Some typical values of the band gap are 6.5 eV for strontium monoaluminate, 9.0 eV for Al2O3 (sapphire), 4.79 eV for Al0.2Ga1.8O3 and 3.72 eV for aluminium hydride (AlH3).